Measured properties

CrAgSe2 (R3m, 295 K) | measured | transverse speed of sound 1.783 km/s
PbGa6Te10 (P3221, ceramic, 95% dense, filled beta-Mn type, SnAl6Te10 type, 298 K) | measured | transverse speed of sound 1.585 km/s
Si3N3.71O0.22 (Fd-3m) | measured | transverse speed of sound 7.84 km/s
Ag2Se0.95S0.05 (P212121) | measured | transverse speed of sound 1.23 km/s